The gap of dinickel silicide (Ni2Si) is 0 eV, as it is metallic.

Ir3Si5 has a 1.2 eV gap.

What is the gap of Zr2Ru3Si4? It has none, as it is a metal.

Ba3SiO exhibits a gap of about 0.62 eV.

The gap of BaSi2O2N2 is 6.6 eV.

Going from Ba4SiSb2Se11 to Ag2BaSiSe4, the gap rises from 1.43 eV to 1.83 eV.

Ce5Si3 has no gap: it is a metal.

What is the gap of HfIrSi? It has none, as it is a metal.

The valence and conduction bands of chromium disilicide are separated by about 0.35 eV.